Values from experiment

Researchers measured LiNbO3 (R3c, taking the gap as indirect, at an unstated temperature, by optical absorption, on a near-stoichiometric single crystal) and found that its optical gap is 3.95 eV. Researchers measured FePSe3 (R-3, at an unstated temperature, on a bulk crystal) and found that its optical gap is 1.3 eV. Researchers measured LuFeO3 (P63cm, give or take 0.1, taking the gap as direct, at an unstated temperature, by optical absorption, on a film) and found that its optical gap is 2.0 eV. When Mo0.5W0.5S2 (R3m, nanostructure, 1 layer, reflectance contrast, 295 K) is measured, the optical gap is 1.87 eV. Researchers measured LiSi2N3 (Cmc21, the energy of exciton creation, at an unstated temperature, by diffuse reflectance) and found that its optical gap is 6.4 eV. When Cu1.96Co0.04O (Pn-3m, film) is measured, the optical gap is 2.12 eV. Researchers measured ZnO0.98F0.02 (P63mc, film, transmittance) and found that its optical gap is 3.4 eV. When SnO2 (P42/mnm, nanostructure, diffuse reflectance, 295 K) is measured, the optical gap is 3.72 eV. Researchers measured KSrCO3F (P-6m2, UV transmission cut-off wavelength) and found that its optical gap is 6.36 eV. Researchers measured WS2 (P-6m2, film, 1 layer, photoluminescence) and found that its optical gap is 2.0 eV. When CsCdCl3 (P63/mmc, optical absorption) is measured, the optical gap is 4.75 eV. When CsPb2Br5 (I4/mcm, powder, diffuse reflectance onset) is measured, the optical gap is 3.8 eV.